Bi12SnO20 and TbCrO3 have bandgaps of 2.86 and 3.27 eV, respectively.

TmCrO3 has a bandgap of approximately 3.29 eV.

The bandgap of LuMnO3 is 1.1 eV.